Strontium pyrotantalate (Sr2Ta2O7) is characterized by a bandgap of 4.6 eV.

The conduction band of Li2Nd2Ti3O10 lies 3.65 eV above its valence band.

It takes 3.8 eV to lift an electron across the bandgap of Sr2CdTeO6.

For manganese(II) oxide, $E_g$ = 3.6 eV.